How wide is the band gap in CrAg(PS₃)₂? It's 1.32 eV.

What is the band gap of mercury chromium selenide? It is approximately 0.84 eV.

Take the band gap of chromic iodide to be approximately 1.2 eV.

The valence and conduction bands of dysprosium orthochromite are separated by 3.28 eV.

For chromium tribromide (CrBr₃), the band gap is 1.48 eV.

The band gap in Bi₂CrO₆ amounts to about 2.05 eV.